Experiments find that ZnTe (F-43m, at 2000 nm, 293 K) has a refractive index of 2.7.

Experiment gives KIO4 (I41/a, powder, at 589 nm, in the basal plane) a refractive index of 1.6.

Experiment gives TeO2 (Pbca, at 671 nm, greatest principal value) a refractive index of 2.4.

Experiments find that Ca0.98Sr0.03Mg0.98Fe0.01P0.98O4.04H0.1F0.93 (C2/c, at 589 nm, least principal value) has a refractive index of 1.6.

Experiments find that LaBO3 (Pnma, powder, at 589 nm, middle principal value) has a refractive index of 1.9.

Experiment gives SnO2 (P42/mnm, at 589 nm, along c) a refractive index of 2.1.

Experiments find that KNaSO4 (P3m1, powder, at 589 nm, along c) has a refractive index of 1.5.

Experiment gives Cs2CuCl4 (Pnma, at 589 nm, greatest principal value) a refractive index of 1.7.